The band gap is 3.2 eV for BaZr0.92Fe0.08O3 and 3.84 eV for Li0.031Ni0.969O.